Reported measurements

## GaPO4 (P3121, powder): Lattice constant a of GaPO4 in the low-cristobalite C2221 form instead of the quartz-type P3121 form; the value for the C2221 phase itself, not a difference
Lab-measured results
value: 6.9876 A

## YMnO3 (Pnma, 21 K): Size of the uniform polar displacement of Mn along c (Pnma; a in Pbnm), with Y held fixed, in the E-type antiferromagnetic state at 21 K relative to the paramagnetic state at 50 K
Lab-measured results
value: 0.0041 A

## GaAs (F-43m, film): Spacing along [001] between successive Al planes inside the AlAs layers of a (GaAs)28/(AlAs)24 (001) superlattice (28 Ga planes, then 24 Al planes)
Lab-measured results
value: 2.835 A

## BiI3 (R-3, film, 1 layer): Height of one I-Bi-I layer (distance between its two iodine planes) in a BiI3 monosheet lying on Bi2Se3(0001); larger than the 3.61 A of bulk BiI3
Lab-measured results
value: 3.89 A

## SnO2 (P42/mnm, film): Mean Pt-O bond length of six-coordinate Pt on the Sn site in rutile Sn0.773Pt0.227O2 at 303 K (uncertainty 0.02 A; Sn-O in the same film is 2.05 A)
Lab-measured results
value: 2.01 A

## CdO (Fm-3m, powder, 295 K): Increase in the second-neighbour Cd-(Cd,Ca) distance in Cd1-xCaxO as the Ca fraction goes from x = 0 (3.3292 A) to x = 0.9 (3.3892 A); positive means longer
Lab-measured results
value: 0.06 A

## Ti (P63/mmc, film): Lattice constant c, along the stacking direction, of the hcp Ti layers in a Nb-rich Ti(0001)/Nb(011) multilayer whose layers are thick enough for Ti to stay hcp rather than turn bcc
Lab-measured results
value: 4.68 A

## Ce (Fm-3m): Lattice constant a of orthorhombic Cmcm (alpha-uranium type) alpha'-Ce at 58 kbar
Lab-measured results
value: 3.049 A

## In2O3 (Ia-3, powder): Mean first-shell Sn-O bond length around Sn substituting for In, averaged over both cation sites, at 2.9 cation % Sn in In2O3 reduced in H2/N2 (In-O in the same sample is 2.184 A)
Lab-measured results
value: 2.05 A

## AlHO2 (Pmn21, 295 K): Lattice constant along the octahedral chains (c in P21nm, a in standard Pmn21) at 5.27 GPa, down from 2.8278 A at ambient pressure
Lab-measured results
value: 2.8107 A

## NiSi (Pmmn, polycrystal, 295 K): Lattice constant a (the longer axis of the pseudo-square plane) of Pmmn NiSi under 9.8 GPa of hydrostatic pressure at room temperature, down from 3.2742 A at zero pressure
Lab-measured results
value: 3.248 A

## FeTe (P63/mmc, powder, 80 K): Lattice constant a of the tetragonal PbO-type (P4/nmm) form of FeTe, composition Fe1.076Te, at 80 K (the value itself, not a difference from the NiAs-type form)
Lab-measured results
value: 3.8123 A

## CaO (Fm-3m, powder, 295 K): Cd-O nearest-neighbour bond length in rock-salt CaO with 70% of the Ca replaced by Cd, at room temperature
Lab-measured results
value: 2.357 A

## C22H14 (P-1, powder): Lattice constant b (longer axis in the herringbone layer) of pentacene at 9.07 GPa hydrostatic pressure, down from 7.813 A at ambient pressure
Lab-measured results
value: 6.748 A

## In2O3 (Ia-3, film): Mean Mo-O bond length around Mo substituting for In in In2O3 (about 1% of cations), shorter than the host's In-O bond of 2.16 Å
Lab-measured results
value: 2.05 A

## CoSi (P213): Nearest-neighbour Co-Ge bond length at room temperature with 15% of the Si in CoSi replaced by Ge; absolute length, +/-0.01 A, longer than the 2.33 A Co-Si bond of pure CoSi
Lab-measured results
value: 2.41 A

## LiNbO3 (R3c): Approximate peak wavelength of the new optical absorption band, below the host's band gap, that Rh doping introduces in LiNbO3 (Rh amount and site not stated in the abstract)
Lab-measured results
value: 4880 A

## TaC (Fm-3m, (001) face): Displacement of the first-layer Ta atoms of TaC(001) from their bulk positions along the surface normal (negative is inward, toward the bulk)
Lab-measured results
value: -0.11 A

## CaIrO3 (Cmcm, powder): Lattice constant a (Cmcm) under 5.40 GPa at room temperature, down from 3.14341 Å at zero pressure
Lab-measured results
value: 3.1193 A

## NiO (R-3m, film): Cubic (rock-salt cell) lattice constant of an annealed NiO film with 0.9 at.% Nb (about 1.8% of the cations); larger than the 4.1665 A of the undoped film made alike
Lab-measured results
value: 4.1814 A

## LaNbO4 (C2/c, polycrystal, I2/c setting, 295 K): Lattice constant a of monoclinic LaNb0.8As0.2O4 (20% of Nb replaced by As) at room temperature, in the body-centred I2/c setting, not the standard C2/c one
Lab-measured results
value: 5.4374 A

## Si2Ni (Fm-3m, film, (111) face): Contraction of the outermost Ni-Si interlayer distance at the Si-Ni-Si terminated NiSi2(111) surface, relative to the bulk spacing (positive means inward relaxation; uncertainty 0.02 A)
Lab-measured results
value: 0.12 A

## Y (Im-3m): Lattice constant a (the middle axis) of the Fddd phase of yttrium (oF16, 16 atoms per cell), measured under 102 GPa
Lab-measured results
value: 4.859 A

## Fe (Im-3m, powder, 298 K): Cubic lattice constant of bcc Fe in its ferromagnetic state (parallel spins) at 25 °C; no departure from cubic symmetry was detected
Lab-measured results
value: 2.8665 A

## LaNbO4 (C2/c): Longer of the two cell edges normal to the unique axis, in the body-centred I2/a cell, at 3.26 GPa hydrostatic pressure, about 0.01 A shorter than at room pressure
Lab-measured results
value: 5.5528 A

## AlHO2 (Pmn21, 295 K): Lattice constant normal to the n glide (b in both P21nm and standard Pmn21) at 3.16 GPa, down from 4.2259 A at ambient pressure
Lab-measured results
value: 4.1875 A

## SrFeO3 (Pm-3m, film): Period of the spin helix under +0.4% tensile biaxial strain in the (001) plane; the propagation vector (0.13, 0.13, 0.11) is tilted off [111] (bulk period 17-18 A)
Lab-measured results
value: 17.8 A

## FeSi (Pm-3m, film, (111) face): Critical thickness for phase stability of CsCl-type FeSi films grown on Si(111): thicker films transform to bulk-stable epsilon-FeSi on annealing near 300 degC, while thinner ones keep the CsCl symmetry and take up Si
Lab-measured results
value: 15 A

## Ba2BiSbO6 (R-3, powder, 295 K): Average Sb-O bond length at 295 K with half of the Ba replaced by Sr (BaSrBiSbO6, R-3); slightly longer than the 1.989 A in undoped Ba2BiSbO6 at room temperature
Lab-measured results
value: 1.998 A

## K2SnCl6 (Fm-3m, powder, P21/n setting, 40 K): Lattice constant b (unique axis) of monoclinic K2SnCl6 at 40 K in the P21/n setting of P21/c (corresponds to cubic a divided by sqrt 2)
Lab-measured results
value: 7.012 A

## GaPO4 (P3121, powder): Lattice constant a at ambient pressure of GaPO4 in the low-cristobalite C2221 form instead of the quartz-type P3121 form; the value for the C2221 phase itself, not a difference
Lab-measured results
value: 6.981 A

## ZrSi2 (Cmcm, film): Mean second-shell Zr-Zr distance (±0.02 Å) in C49 ZrSi2 with 32% of the Si replaced by Ge, at room temperature; it is 3.67 Å in pure ZrSi2 and grows with Ge content
Lab-measured results
value: 3.69 A